Table 2. Band gap of some solids
Material	$E_g$ (eV)
RbCuTeS3	1.95
RbCu2VS4	1.45
Rb3AuP2Se8	2.22
Rb3Sb	1.0
ReO3	0
Al6Re	0